How wide is the forbidden gap in NaSbTe2? It's approximately 0.47 eV. FeNiSb6 has a 0.16 eV forbidden gap.